The band gap is 2.64 eV in LiGaGe2Se6, against 0.54 eV in In0.82Ga0.18As. SrGa2S4 has a 4.4 eV band gap. UPtGa5 is a metal, with no band gap. NbNi2Ga is a metal (Eg = 0 eV). The band gap in Ba2YGaTe5 amounts to around 1.08 eV. Mn2Ga is a metallic conductor, and has no band gap. Al0.2Ga1.8O3 is a wide-gap material. Its band gap is approximately 4.79 eV. The band gap of LaGa2 is 0 eV, as it is metallic. CuIn0.88Ga0.12Se2 exhibits a band gap of approximately 1.02 eV.